The band gap is 2.08 eV for Ca₃Fe₂Cl₂O₅ and 3.46 eV for bismuth calcium niobate.